| Crystal | Bandgap (eV) |
|---|---|
| Li2W2O7 | 4.03 |
| W3Si | 0 |
| Ba2WO5 | 3.9 |
| Gd3WO6Cl3 | 3.65 |